Band gap
- Cu₆Si₆O₁₈: 3.52 eV
- Sr₂ScO₃CuSe: 2.95 eV